Take the band gap of As2S3 to be around 2.5 eV.

The conduction band of RuAs2 lies approximately 0.8 eV above its valence band.

What is the band gap of Hg3AsS4Br? It is 2.43 eV.

For GaAs, the band gap is approximately 1.42 eV.

What is the band gap of Rb3Ta2AsS11? It is 2.21 eV.

Th3As4 has a 0.43 eV band gap.

Consider Pb14As6S23, which has a band gap of about 1.38 eV.

The band gap of UAs is 0 eV, as it is metallic.

As0.41P0.59 is a narrow-gap material with a band gap of 0.19 eV.

AsPd2 has a band gap of 0 eV. It is a metal.